E_g(C₄H₄N₆O₅) = 2.45 eV.

What is the bandgap of La₂NiGe₃? It has none, as it is a metal.

Another example is Cu2CdGeS2.4Se1.6, with a bandgap of 1.75 eV.

GePdYb is a metal (E_g = 0 eV).

For V₃Ge, the bandgap is zero.

For Hf₂Ge, the bandgap is zero.

What is the bandgap of Co₂GeO₄? It is 3.16 eV.

E_g(GeTe) = 0.7 eV.

What is the bandgap of Ti0.77Ge0.23O2? It is 3.03 eV.

How wide is the bandgap in Ba₃GeTeS₄? It's about 2.5 eV.